Forbidden gap
- ZnSnP14: 1.6 eV
- RhP2: 1.0 eV
- Rb6(PS5)(P2S10): 2.3 eV
- SrFe2P2: 0 eV